Mg0.375Mn0.625GeN2 has a band gap of approximately 2.7 eV. The conduction band of MnF2 lies approximately 9.0 eV above its valence band.